| Compound | E_g (eV) |
|---|---|
| LuB2C2 | 0 |
| Cu(NCS)2 | 1.3 |
| C14H10 | 3.9 |
| C26H16 | 1.4 |